For lanthanum monotelluride (LaTe), the energy gap is zero. The conduction band of LaN₅Si₃ lies around 4.5 eV above its valence band. LaTmS₃ is characterized by an energy gap of approximately 1.6 eV. K₂La₂Ti₃O₁₀ is a wide-gap material. Its energy gap is approximately 3.6 eV. LaCu₆ is metallic, so its energy gap is 0 eV. La₃Ge₂S₈I has an energy gap of 3.1 eV.